Task: give the experimental result for CH3O2N4 (P-1, 150 K).
Answer: unit cell 10.3 Å³ per atom

Q: What unit cell has been measured for C64H78Si2 (P-1, 180 K)?
A: a = 11.76 Å, b = 12.89 Å, c = 18.75 Å.

Q: What unit cell has been measured for Mg8B5IN10 (Imma)?
A: a = 9.35 Å, b = 13.54 Å, c = 11.19 Å, 14.8 Å³ per atom.

Q: What unit cell has been measured for HgCu2SnSe4 (I-42m)?
A: a = 5.83 Å.

Q: What unit cell has been measured for CoNiSi (Pnma, powder)?
A: c = 7.08 Å.

Q: What unit cell has been measured for KLi6BiO6 (R-3m, 293 K)?
A: a = 8.42 Å, c = 7.29 Å, 10.7 Å³ per atom.

Task: give the experimental result for MgVBiO5 (P21/c).
Answer: unit cell a = 5.3 Å

Q: What unit cell has been measured for NaLa2OsO6 (P21/c, 294 K)?
A: 13.4 Å³ per atom.

Q: What unit cell has been measured for Zr2Ni21B6 (Fm-3m)?
A: a = 10.63 Å, 10.3 Å³ per atom.

Task: give the experimental result for Na4CoO3 (Cc).
Answer: unit cell 14.7 Å³ per atom

Q: What unit cell has been measured for Pr4S3NCl3 (P63mc)?
A: a = 9.27 Å, c = 6.88 Å, 23.3 Å³ per atom.

Q: What unit cell has been measured for ScPdSn (P-62c)?
A: c = 7.1 Å.

Task: give the experimental result for ErV6Sn6 (P6/mmm, 295 K).
Answer: unit cell a = 5.51 Å, c = 9.18 Å

Q: What unit cell has been measured for Li2CuW2O8 (P-1)?
A: 10.6 Å³ per atom.

Q: What unit cell has been measured for Cu0.3Zn0.7Cr2S4 (Fd-3m)?
A: a = 9.94 Å.

Task: give the experimental result for C16H20CoO10 (P-1, 293 K).
Answer: unit cell 9.0 Å³ per atom